Table 3. Band gap of some solids
Material	Eg (eV)
Au₅Ba	0
BaCo₂As₂	0
BaZr0.9999Bi0.0001O3	4.9
Ba(CuSe)₂	1.63